| Compound | Forbidden gap (eV) |
|---|---|
| YbNiSn | 0 |
| Cu2ZnSn0.3Ge0.7S4 | 1.98 |